Band gap
- ThTc₂: 0 eV
- Tc₃Mo: 0 eV
- Tc₃W₂: 0 eV
- technetium: 0 eV